ZrTe5 is characterized by an energy gap of 0.07 eV.

Zr0.8Ti0.2S3 is known to have an energy gap of 1.65 eV.

ZrN is a metallic conductor, and has no energy gap.

Zr4Pd2O is a metallic conductor, and has no energy gap.

Ba4Hf1.056Zr2.944S12's energy gap is about 1.88 eV.

The energy gap in ZrIrSb amounts to about 1.9 eV.

For ZrV2O7, the energy gap is 2.05 eV.

Cd0.9766Zn0.0234Te (E_g = 1.51 eV) is a semiconductor.

For LiZnN, E_g = 1.98 eV.

The energy gap in Cs2ZnGe3S8 amounts to around 3.32 eV.